Gd2Cl3 possesses a bandgap of 0.85 eV. The bandgap of Gd4GaSbS9 (2.41 eV) is narrower than that of Gd2SO2 (4.6 eV). For CsHgGdSe3, Eg = 2.54 eV. Gd3Al5O12 is known to have a bandgap of 5.87 eV. It takes 3.28 eV to lift an electron across the bandgap of Gd2MoO6. CuGaS0.5Se1.5 is characterized by a bandgap of 1.87 eV. Ga2SnTa5 has a bandgap of 0 eV. It is a metal. Li0.5Ag0.5GaSe2 has a 2.2 eV bandgap. With a bandgap of around 1.87 eV, CuAlGaO4 is a semiconductor.